Experiment gives Y0.98Bi0.02VO4 (I41/amd) a unit cell of a = 7.124 Å, c = 6.296 Å.

Experiments find that Cr4Co3P6O24 (P-1) has a unit cell of 10.71 Å³ per atom.

Experiment gives UPClO4 (Cmcm) a unit cell of a = 5.229 Å, b = 11.709 Å, c = 6.999 Å.

Experiment gives Ca2P2H4O9 (P-1) a unit cell of 11.17 Å³ per atom.